CsYSiS4 possesses an energy gap of about 3.8 eV. Bi2S3 has an energy gap of about 1.3 eV. GeSnS3's energy gap is approximately 2.23 eV. The energy gap is 2.1 eV in GdScS3, against 1.86 eV in Cu3ScS3. ZnHg3S2Cl4 possesses an energy gap of approximately 2.65 eV.